It takes 1.5 eV to lift an electron across the bandgap of Sm2Mn3Sb4S12.

With a bandgap of 7.15 eV, lutetium pyrosilicate is an insulator.

The accepted value for the bandgap of Cu2.10Zn1.02Ge0.77Si0.20Se4 is around 1.41 eV.

What is the bandgap of CFe2Si2Y2? It has none, as it is a metal.

The bandgap of barium silicide (BaSi2) is around 1.3 eV.

The bandgap of LiSi2N3 is 6.4 eV.

YCo9Si4 is a metal, with no bandgap.

The valence and conduction bands of Y4Si3S12 are separated by about 2.5 eV.

What is the bandgap of UIr2Si2? It has none, as it is a metal.

For silicon diphosphide (SiP2), Eg = 2.0 eV.